As measured, CsFe2Se3 (Cmcm, powder, 300 K) is found to have a unit cell of b = 11.83 Å.
Sr2Co0.25Fe0.75TeO6 (C2/m, 295 K) was studied experimentally, and its unit cell equals b = 5.599 Å.